The accepted value for the band gap of LaBiSSeO is 0.5 eV.

ZnLa₂Se₄ is a semiconductor. Its band gap is 1.86 eV.